calcium selenide (CaSe)
Bandgap: 3.85 eV

Ba3Sc2Ag2Se2O5
Bandgap: 2.58 eV